SrO (Fm-3m): Enthalpy part of the subregular interaction parameter at the Sr-rich end (x → 0) of rock-salt CaxSr1-xO, from a fit to the measured miscibility-gap boundary: excess Gibbs energy of mixing = x(1-x)[(27040 - 5.82 T)x + (24915 - 5.34 T)(1-x)] J/mol, x being the Ca fraction; positive means that mixing of SrO and CaO is endothermic by measurement -> value 24915 J/mol